Values from experiment

[experimental] NiO (Fm-3m, roughly, at 78 K, by inelastic neutron scattering, on a crystal with four domains): highest magnon energy = 117 meV
[experimental] Mn3Sn (P63/mmc, roughly, at 5 K, by inelastic neutron scattering, on a single crystal): highest magnon energy = 100 meV